Some typical values of the band gap are 0 eV for Ni0.3333TiS2 and 2.01 eV for SnS1.88Se0.12.